The gap is 0 eV for CeNiGe₂ and 0 eV for CeCoGe₂.